Measured properties

Experiments find that ZnAu (Pm-3m) has a unit cell of a = 3.19 Å, 16.23 Å³ per atom.

Experiment gives Nd4Mn2Cd0.98Ge1.46Si2.54 (C2/m, 296 K) a unit cell of a = 16.182 Å, b = 4.287 Å, c = 7.286 Å.

Experiments find that YInAu2 (Fm-3m) has a unit cell of a = 6.893 Å.

Experiment gives Ba5In4Te4S7 (Imm2, 293 K) a unit cell of a = 4.376 Å, b = 39.11 Å, c = 7.345 Å, 31.43 Å³ per atom.

Experiments find that C9H7CrO3 (P-1, 300 K) has a unit cell of 11.06 Å³ per atom.

Experiments find that Cs2PdF6 (Fm-3m) has a unit cell of a = 9 Å, 20.25 Å³ per atom.

Experiments find that NiRu5C17O16 (P-1, 296 K) has a unit cell of 16.71 Å³ per atom.

Experiments find that Hg5Ga2Se8 (F-43m, powder) has a unit cell of a = 11.688 Å.

Experiments find that H6C6SINO3 (Pna21, 130 K) has a unit cell of a = 22.457 Å, b = 8.135 Å, c = 4.765 Å, 12.09 Å³ per atom.

Experiment gives Ba3Ta2Zn0.333Cd0.667O9 (P-3m1) a unit cell of a = 5.868 Å, c = 7.193 Å.

Experiments find that LaSeF (P63/mmc) has a unit cell of a = 4.217 Å, c = 8.188 Å.

Experiment gives PdTe (P63/mmc, powder, hexagonal NiAs-type, 300 K) a unit cell of a = 4.153 Å, c = 5.673 Å.